RbPbPSe4 is a semiconductor whose band gap is 2.07 eV. The valence and conduction bands of PbSe are separated by 0.27 eV. The band gap of PbO (tetragonal) is about 1.9 eV. Pb0.1Cd0.9I2's band gap is 2.96 eV. The valence and conduction bands of Cu2PbO2 are separated by about 1.7 eV. The band gap in CuSbPbS1.5Se1.5 amounts to approximately 1.06 eV. What is the band gap of Pb2NbO2(SeO3)2Cl? It is around 3.67 eV. Pb3Y has a band gap of 0 eV. It is a metal. PbO2's band gap is 1.7 eV. The valence and conduction bands of GePb4Se5 are separated by 0.35 eV.